| Compound | Band gap (eV) |
|---|---|
| LiGaTe2 | 2.31 |
| Li2ZnGeS4 | 4.07 |
| Li2RuO3 | 0.11 |
| LiNb0.25Ta0.75O3 | 4.18 |
| Li3InP2 | 1.99 |
| Li2ZrTeO6 | 4.06 |